Laboratory data

C11H10O3 (P21, 173 K) | experimental | unit cell 10.04 Å³ per atom
SrCuO2 (P4/mmm, film) | experimental | unit cell c = 3.45 Å